The accepted value for the energy gap of RuS1.90 is 1.25 eV. It takes approximately 2.2 eV to lift an electron across the energy gap of AgCdAsS₃. For PbGeS₃, E_g = 2.57 eV. Take the energy gap of CuGa₃S₅ to be 2.4 eV.